Measured properties

compound & method & value [at.% Sc] \\
\hline
Al3V (I4/mmm, polycrystal): Solubility limit of Sc on the V site of D022 Al3V coexisting with L12 Al3Sc, after 2 h at 1473 K, as a share of all atoms (about 3% of the V replaced) & experiment & 0.7 \\